composition	unit cell (lab-measured)
BaTeMo2O9 (Pca21, 293 K)	a = 14.868 Å, b = 5.664 Å, c = 17.685 Å, 14.32 Å³ per atom
Bi2CuO4 (P4/ncc, powder, 295 K)	a = 8.5 Å, c = 5.817 Å
Si0.508Ti0.488Ni3.004 (Pm-3m)	a = 3.564 Å
Ti0.48Nb0.52N (Fm-3m, film)	a = 4.32 Å
Pr2AlCo2 (Immm)	a = 4.159 Å, b = 5.573 Å, c = 8.74 Å, 20.26 Å³ per atom
YbPd2Al3 (P6/mmm, hexagonal YNi2Al3 type, 90 K)	c = 4.222 Å
Cs3Tb10C4Cl21 (C2/c)	28.26 Å³ per atom
SBr (Aea2)	a = 13.49 Å, b = 6.788 Å, c = 5.245 Å, 30.02 Å³ per atom
FeGe (P6/mmm, B35 (CoSn-type) kagome, 270 K)	a = 4.993 Å, c = 4.053 Å
LiCo0.99In0.01O2 (R-3m)	a = 2.817 Å, c = 14.057 Å
Bi0.4Sb1.6S3 (Pnma)	b = 3.855 Å
BaCo1.5Ir0.5As2 (I4/mmm, 295 K)	a = 3.986 Å, c = 12.675 Å
Ti4O7 (P-1)	a = 5.593 Å
C8H10ClN2O2 (C2, 180 K)	9.96 Å³ per atom
Cr2SiO4 (Fddd)	a = 5.701 Å, b = 9.585 Å, c = 11.165 Å, 10.89 Å³ per atom
MoTe2 (Pmn21, powder, orthorhombic Td, 100 K)	a = 3.474 Å, b = 6.328 Å, c = 13.884 Å